Table 3. Band gap of some solids
Material	E_g (eV)
KCeSe₄	1.59
CeRh₃C	0
CePtSi₃	0
CeIr₂	0
CeIr₂Si₂	0
CeRuSi	0